The forbidden gap of BaTiSe₃ is 0.2 eV.

Take the forbidden gap of Ba₂YInTe₅ to be 1.36 eV.

The forbidden gap is 1.65 eV in Ba3In2O5Cu2S1.5Se0.5, against 1.56 eV in BaHgSe₂.

What is the forbidden gap of BaCrO₄? It is about 2.63 eV.

For Ba₄In₈Sb₁₆, the forbidden gap is about 0.1 eV.